The accepted value for the bandgap of Mg2Ge0.2Si0.8 is 0.79 eV. Consider Cu6GeWSe8, which has a bandgap of around 1.59 eV. Y2AlGe3 is a metal (Eg = 0 eV). Ge7Ir3 has a bandgap of 0 eV. It is a metal. How wide is the bandgap in Cs2HgGe3S8? It's approximately 3.27 eV. The bandgap of LuGe2 is 0 eV, as it is metallic.